Nb6C5 is a metal, with no band gap.

SrNb2O6's band gap is around 4.18 eV.

Take the band gap of Nb0.78Ta0.22CuO3 to be about 1.97 eV.

OsNb has a band gap of 0 eV. It is a metal.

KCa2Nb3O10 is a wide-gap material. Its band gap is 3.5 eV.

Another example is NbCu3Se4, with a band gap of about 2.14 eV.

What is the band gap of Tl3NbS4? It is 2.58 eV.

Going from K3Li2Nb5O15 to BaNb2P2O11, the band gap rises from 3.2 eV to 3.55 eV.

Consider Cs2Nb4O11, which has a band gap of around 3.7 eV.